{"formula": "HfC (Fm-3m, polycrystal): Pressure derivative of the bulk modulus, dB/dP, of polycrystalline HfC under compression, from ultrasonic sound velocities (positive means it stiffens; B = 272.6 GPa at zero pressure)", "source": "experimental", "value [GPa/GPa]": 3.44}
{"formula": "Zr (P63/mmc): Hydrostatic pressure derivative dC44/dP of the adiabatic shear constant C44 of hcp Zr, linear up to 4.7 kbar (negative = softens under compression)", "source": "experimental", "value [GPa/GPa]": -0.22}
{"formula": "TiB2 (P6/mmm, polycrystal, 295 K): Zero-pressure derivative of the isotropic longitudinal modulus (B + 4G/3) with hydrostatic pressure, up to 0.2 GPa at 295 K (positive: stiffens on compression; uncertainty 0.1)", "source": "experimental", "value [GPa/GPa]": 7.29}
{"formula": "Sb3Ir (Im-3): Pressure derivative of the bulk modulus, dB/dP, of IrSb3 under hydrostatic (not uniaxial) compression, from a pressure-volume equation of state fitted to data up to 42 GPa with B0 = 136 GPa; positive means the crystal stiffens as it is compressed (uncertainty 0.5)", "source": "experimental", "value [GPa/GPa]": 4.8}
{"formula": "TiB2 (P6/mmm, polycrystal, 295 K): Pressure derivative dK/dP of the isothermal bulk modulus at zero pressure, from a third-order finite-strain fit of cell volume up to 65.9 GPa with K0 = 232.9 GPa (positive: stiffens on compression; uncertainty 0.23)", "source": "experimental", "value [GPa/GPa]": 3.86}
{"formula": "Ti2SnC (P63/mmc, powder, 295 K): Slope of the bulk modulus with quasi-hydrostatic pressure (not biaxial strain), K0' = dK/dP at zero pressure, from a Birch-Murnaghan fit up to 49 GPa with K0 = 152 GPa; positive means the crystal stiffens under compression", "source": "experimental", "value [GPa/GPa]": 3.9}
{"formula": "TiB2 (P6/mmm, 295 K): Pressure derivative dG/dP of the isotropic shear modulus, from sound speeds up to 13.9 GPa at room temperature with G0 = 259.8 GPa (positive: stiffens on compression)", "source": "experimental", "value [GPa/GPa]": 2.52}
{"formula": "SnO2 (P42/mnm): Hydrostatic pressure derivative of the elastic constant C11, dC11/dP, from data up to 1 GPa (positive: stiffens under compression)", "source": "experimental", "value [GPa/GPa]": 4.66}
{"formula": "SnO2 (P42/mnm): Hydrostatic pressure derivative of the elastic constant C66, dC66/dP at zero pressure, from data up to 14.6 GPa (positive: stiffens under compression)", "source": "experimental", "value [GPa/GPa]": 1.82}
{"formula": "Zr (P63/mmc, polycrystal): Pressure derivative K' = dK/dP of the bulk modulus of hcp Zr at zero pressure, from a third-order Birch-Murnaghan fit with K0 = 93.55 GPa (positive = stiffens under compression)", "source": "experimental", "value [GPa/GPa]": 3}
{"formula": "Ru (P63/mmc, powder): Pressure derivative of the isothermal bulk modulus of hcp Ru, dK/dP at zero pressure and room temperature (positive means stiffening under pressure), from a third-order Birch-Murnaghan fit to volumes up to 151 GPa with K0 = 323.4 GPa", "source": "experimental", "value [GPa/GPa]": 4.15}
{"formula": "HgSe (F-43m, 295 K): Hydrostatic pressure derivative dC44/dP of zinc-blende HgSe at room temperature, below the 9.5 kbar transition (negative: softens under pressure)", "source": "experimental", "value [GPa/GPa]": -0.57}
{"formula": "SnO2 (P42/mnm): Hydrostatic pressure derivative of the shear modulus (C11-C12)/2, from data up to 1 GPa (negative: softens under compression)", "source": "experimental", "value [GPa/GPa]": -0.74}
{"formula": "PbF2 (Fm-3m, 295 K): Pressure derivative dC11/dP of the elastic constant C11 of cubic PbF2, linear fit from ambient pressure to about 0.3 GPa at ambient temperature (positive: stiffens under compression)", "source": "experimental", "value [GPa/GPa]": 7.79}